| Crystal | E_g (eV) |
|---|---|
| GaTaO4 | 4.61 |
| K3Ta3B2O12 | 4.0 |